The band gap is 2.39 eV for KAgPSe₃, 1.58 eV for CaCd₂P₂, 0 eV for Pa, 1.59 eV for Pb₁₉As₂₆S₅₈, 2.0 eV for Pb₇S₂Br₁₀, 2.07 eV for RbPbPSe₄, 1.13 eV for PbSb₂S₄, 1.38 eV for Pb₁₄As₆S₂₃, 0.25 eV for Pb0.97Ge0.03Se and 2.86 eV for CsPbBr0.3Cl2.7.